Gap
- NaSbSe2: 1.3 eV
- Cs3Sb1.7Bi0.3Cl9: 2.85 eV
- Ba2FeSbS5: 0.95 eV
- PrRu4Sb12: 0 eV
- OsSbS: 1.2 eV
- BaFe4Sb12: 0 eV